SrTiO3 (Pm-3m, powder): Approximate polar ordering temperature (tetragonal to orthorhombic, order assigned as ferrielectric) with 2% of the Sr replaced by Ca; undoped SrTiO3 stays paraelectric by measurement -> value 32 K
CoPt3 (Pm-3m): Curie temperature of fully chemically ordered (L1_2) CoPt3, below which it is ferromagnetic by measurement -> value 273 K